LaZn is a metallic conductor, and has no bandgap. LaH₃ is known to have a bandgap of 1.87 eV. LaORuP is a metal (Eg = 0 eV). LaTl₃ is a metallic conductor, and has no bandgap. LaMg₆Ga₆S₁₆ has a 3.0 eV bandgap. LaPtSi is a metal (Eg = 0 eV).